Table 2. Band gap of some solids
Material	Eg (eV)
KCuLa2S6	2.4
CsInSn2S6	2.47